composition, source, value [1]
"Eu2O3 (Ia-3, powder, cubic C-type): B0' of cubic phase, third-order Birch-Murnaghan fit", experimental, 7.4
"Si3N4 (P63/m): Pressure derivative of the bulk modulus, dK/dP at zero pressure, of beta-Si3N4 at room temperature, from the volume measured between 5 and 34 GPa (positive means it stiffens under compression; uncertainty 1.8)", experimental, 4
"Ti (P6/mmm, powder): Pressure derivative of the bulk modulus, B0' = dB/dP, of omega-Ti at room temperature (third-order Birch-Murnaghan fit to volumes up to 16 GPa, with B0 = 138 GPa); positive means stiffening under compression; uncertainty 0.5", experimental, 3.8
"Re2P (Pnma, powder): B0', quoted experimental value", experimental, 6.7
"CoZr2 (I4/mcm, tetragonal CuAl2-type, 303 K): B0' from 3rd-order Birch-Murnaghan fit to measured V(P)", experimental, 6
"Sb (R-3m): Positional parameter z of Sb at (0,0,z), hexagonal axes, under a hydrostatic pressure of 26 kbar (2.6 GPa), to which it rises linearly from 0.23357 at 1 bar", experimental, 0.238
"NiO (Fm-3m, film): Cube-axis Poisson ratio nu of (001) NiO films under biaxial tension of up to about +0.8% (positive is tensile), defined by out-of-plane strain = -2 nu/(1 - nu) times in-plane strain; a positive value means c contracts under in-plane tension", experimental, 0.21
"BiI3 (R-3, powder, trigonal BiI3-type (hR24)): B0' from Murnaghan-type equation of state", experimental, 8.1